Table 5. Gap of some solids
Material	$E_g$ (eV)
Al23O27N5	6.2
Ba2Si5N8	4.43